K2Cu2ThS4
Bandgap: 2.17 eV

KCaF3
Bandgap: 10.86 eV

KZn2BO3Br2
Bandgap: 5.93 eV

K2ZnSn2Se6
Bandgap: 1.71 eV

K4GeSe4
Bandgap: 2.46 eV

KInSnS4
Bandgap: 2.3 eV